Values from experiment

NaVO2 (R-3m, roughly, near the full sodium content, for Na) | experimental | electrode voltage 1.8 V
LiFeHSO5 (P21/c, for Li) | experimental | electrode voltage 3.6 V
LiFePO4 (Pnma, for Li) | experimental | electrode voltage 3.45 V